Laboratory data

| compound | value [pm per unit Br fraction on the Cl site], experimental |
|---|---|
| BaClF (P4/nmm): Increase of the lattice constant a as Br replaces Cl in BaFCl, per unit Br fraction (all Cl replaced), from a linear fit over the whole BaFCl-BaFBr solid solution; positive means that Br expands a | 11.4 |